Measured properties

composition, source, value [Y atoms per formula unit]
"Sc2Si2O7 (C2/m, powder): Approximate Y content x in Sc2-xYxSi2O7 (x from 0 to 2) at which 29Si NMR shows a local change in the configuration of the Si tetrahedron, while X-ray diffraction shows a complete beta-phase solid solution at 1300 °C with unchanged long-range order", experimental, 1.15